Cu2CdGeS2.4Se1.6
Bandgap: 1.75 eV

Cd0.9766Zn0.0234Te
Bandgap: 1.51 eV

Tl₂CdGeSe₄
Bandgap: 1.71 eV

Cd3As1.32P0.68
Bandgap: 0.23 eV

CeAuSb₂
Bandgap: 0 eV

Ce₅Rh₄
Bandgap: 0 eV

CeMg₂
Bandgap: 0 eV

CeCo₉Si₄
Bandgap: 0 eV

Ce₂C₃
Bandgap: 0 eV

CeV₂BiO₈
Bandgap: 1.69 eV